compound	saturation moment per atom (measured) [μB]
Sr2FeMoO6 (I4/mmm, film, double perovskite, rock-salt Fe/Mo order, tetragonal)	0.4
GdRh2 (Fd-3m)	2.343